Values from experiment

| formula | unit cell, measured |
|---|---|
| Pb0.99Sr0.01SO4 (Pnma) | a = 8.472 Å, b = 5.397 Å, c = 6.955 Å |
| UH6Br2O5 (P21/c, 193 K) | 14.55 Å³ per atom |
| Pt0.33Re0.67 (P63/mmc) | a = 2.76 Å, c = 4.42 Å |
| NaAsS2 (P21/c) | 23.13 Å³ per atom |